| Material | Bandgap (eV) |
|---|---|
| Te2P2O9 | 4.3 |
| AgPbBiTe3 | 0.28 |
| lanthanum copper oxytelluride | 2.31 |
| Cd0.2595Hg0.7405Te | 0.16 |
| Cd0.9766Zn0.0234Te | 1.51 |
| K2ZnTe2 | 3.0 |
| Sr2CaTeO6 | 3.75 |
| K2Cd2Te3 | 1.93 |
| ditellurium iodide (Te2I) | 0.69 |
| RuSb2Te | 1.2 |